The band gap is 3.9 eV for Zn(IO3)2 and 3.81 eV for Li0.95Zn0.05Ge1.95Ga0.05N3.